| Material | Eg (eV) |
|---|---|
| Bi4O7 | 1.82 |
| CaBi3 | 0 |
| Bi2Te1.584S1.416 | 0.2 |
| Bi2Ga4O9 | 2.75 |
| BiZn2VO6 | 2.4 |
| SiBiTe3 | 0.25 |